Table 5. Gap of some solids
Material	$E_g$ (eV)
MnCr2O4	2.5
CrBr3	1.48